Some typical values of the energy gap are 0 eV for LaMo₆Se₈, 0.28 eV for YMoB₄, 0 eV for Mo₃Al₂C, 0 eV for MoBe₁₂, 0 eV for Mo₃P, 4.5 eV for NaAl(MoO₄)₂, 3.5 eV for Y₂Mo₄O₁₅, 1.9 eV for Zn₂Mo₃O₈, 0 eV for Mo₆Te₆I₂ and 0 eV for In₂Mo₁₅Se₁₉.